Experimental results

compound & method & Debye temperature [K] \\
\hline
Ga2O3 (C2/m, elastic) & experiment & 562 \\
Nb6Hf (Im-3m, calorimetric) & experiment & 239.5 \\
Rh (Fm-3m) & experiment & 480 \\
YbCu4Ag (F-43m, polycrystal, calorimetric) & experiment & 245 \\
V3Ge (Pm-3n, elastic) & experiment & 487 \\
Fe0.654Ni0.346 (Fm-3m, elastic) & experiment & 405 \\
ThRh0.2Ir0.8Ge (Pnma, TiNiSi-type orthorhombic, calorimetric) & experiment & 264 \\
CuTe2 (Pa-3, calorimetric) & experiment & 210 \\
HfO2 (P21/c, polycrystal, elastic) & experiment & 484 \\
KZnF3 (Pm-3m, elastic) & experiment & 437 \\
Mo2C (Pbcn, polycrystal, elastic) & experiment & 559 \\
ThBe13 (Fm-3c, from the heat capacity) & experiment & 618 \\
Ni6Mo6C (Fd-3m, calorimetric) & experiment & 504 \\
Sr8Ga13.6Si32.4 (Pm-3n, type-I clathrate, calorimetric) & experiment & 370 \\
Ti3SiC2 (P63/mmc, polycrystal, elastic) & experiment & 813 \\
Sc (P63/mmc) & experiment & 346 \\
C2CoTh (Amm2, roughly, from the low-temperature heat capacity, on a polycrystal) & experiment & 449 \\
AuBe (P213, B20 (FeSi type), calorimetric) & experiment & 295 \\
Ti3V2 (Im-3m, calorimetric) & experiment & 258.5 \\
BaPdSi3 (I4mm, polycrystal, calorimetric) & experiment & 344 \\
Sn0.5In0.5Te (Fm-3m, calorimetric) & experiment & 165.9 \\
CuInTe2 (I-42d, calorimetric) & experiment & 191 \\
Fe4.85Ni7.15 (Fm-3m, elastic) & experiment & 436 \\
PtSn4 (Ccce, orthorhombic PtSn4-type, calorimetric) & experiment & 210 \\